The band gap of LaNi2P2 is 0 eV, as it is metallic.

For Ir2La, the band gap is zero.

The accepted value for the band gap of La3Ir3O11 is around 0.06 eV.

LaTaO2N has a 1.9 eV band gap.

Eg(lanthanum(III) bromide (LaBr3)) = 5.3 eV.

Sr0.95La0.05TiO3 and lanthanum orthotellurate (La2TeO6) have band gaps of 3.02 and 4.3 eV, respectively.

Another example is LaOCuS, with a band gap of around 3.1 eV.

LaMg3 is a metal (Eg = 0 eV).

What is the band gap of CdLa2O2Se2? It is about 3.3 eV.